Energy gap
- CaAlSi: 0 eV
- CaIn2S4: 1.98 eV